| Crystal | Forbidden gap (eV) |
|---|---|
| Hg5Tl7 | 0 |
| In1.6Ga0.4HgSe4 | 1.69 |
| CsHgGdSe3 | 2.54 |
| Li2HgSnSe4 | 1.93 |
| Hg3Bi2S2Cl8 | 3.26 |
| Ag2HgSnS4 | 1.38 |
| Cu2HgSnS4 | 0.9 |
| MnHg | 0 |
| Hg0.85Mn0.15Se | 0.41 |
| In0.4Ga1.6HgSe4 | 1.99 |